Measured properties

By experiment, one obtains for ZnO (P63mc, film, wurtzite, optical absorption, 300 K) a band gap of 3.34 eV. By experiment, one obtains for Mg2Ge0.8Si0.2 (Fm-3m, intrinsic resistivity against temperature) a band gap of 0.71 eV.